Ti (P6/mmm, polycrystal): Zr content of the Ti-rich omega phase left when omega Ti49.6Zr50.4 unmixes into two omega phases in 100 h at 440 degC and 5.5 GPa (the Zr-rich one has 72.6 at.% Zr): the Ti-rich edge of a miscibility gap, which implies a positive mixing energy; unmixing was not fully complete | measured | value 12.4 at.% Zr